Eg(Cu2GeS0.6Se2.4) = 1.07 eV. TaPbS2 has a band gap of 0 eV. It is a metal. The conduction band of CeTmS3 lies about 1.3 eV above its valence band. Ca2GeGa2S6O is a wide-gap material with a band gap of 3.15 eV. Take the band gap of C10H4N4S4 to be approximately 2.61 eV. What is the band gap of BaSF? It is around 2.7 eV.